Li2TiTeO6
Band gap: 3.67 eV

ZrGeTe4
Band gap: 0.5 eV

Ag8GeTe6
Band gap: 0.43 eV

Pd1.5Te2
Band gap: 0 eV